What is the forbidden gap of CoTeO4? It is 2.42 eV.

$E_g$(CoCl2) = 3.35 eV.

What is the forbidden gap of CoAs? It has none, as it is a metal.

The forbidden gap of Ti4Co2O is 0 eV, as it is metallic.

What is the forbidden gap of Co2Nb? It has none, as it is a metal.

TiCo is metallic, so its forbidden gap is 0 eV.